Measured properties

compound, source, value [cm-1 per unit Mg fraction]
"MgCO3 (R-3c, powder): Slope of the infrared carbonate asymmetric stretching band (ν3, a broad powder peak between its TO and LO frequencies) against the Mg fraction in disordered (Mg,Cd)CO3, linear from CdCO3 (1402 cm-1) to MgCO3; positive means that replacing Mg by Cd lowers the wavenumber", lab-measured, 39